The forbidden gap is 0.6 eV for Te2Br, 0.11 eV for Pb0.85Sn0.15Te, 1.15 eV for Cd(InTe2)2 and 2.2 eV for Cs2TeBr6.